Band-gap energy
- Sr2CrNbO6: 2.36 eV
- SrRu4Sb12: 0 eV
- Sr2SnS3F2: 3.06 eV
- Sr3.00N0.97O0.050Bi1.060: 0.89 eV
- K2SrTa2O7: 3.8 eV
- SrCdSiS4: 3.61 eV